For Ba₂ZnS₃, the band gap is approximately 3.18 eV. CeMgZn₂ is a metallic conductor, and has no band gap. Zinc aluminum sulfide (ZnAl₂S₄) is a wide-gap material. Its band gap is 3.42 eV. For Zn₃(PS₄)₂, $E_g$ = 3.3 eV. Consider zinc monoarsenide (ZnAs), which has a band gap of 0.9 eV. Zn₃Ta₂O₈ possesses a band gap of approximately 4.5 eV. Going from Cs₂ZnGe₃Te₈ to BaSrZnWO₆, the band gap rises from 1.07 eV to 3.5 eV. Zinc metastannate and Ba0.75Sr1.25ZnWO6 have band gaps of 3.5 and 3.58 eV, respectively.